La0.92Bi1.08S3 has a 0.98 eV band gap. The band gap of La2Rh3Ge5 is 0 eV, as it is metallic.